LaFe0.5Mo0.5O3 is a semiconductor with a forbidden gap of 2.03 eV. HoMnO3 possesses a forbidden gap of around 1.35 eV. What is the forbidden gap of MnV2O6? It is about 1.31 eV. Ba2B5O9Cl has a wider forbidden gap (6.56 eV) than Nb8Cu2O21 (1.65 eV). The valence and conduction bands of Gd2SO2 are separated by around 4.6 eV.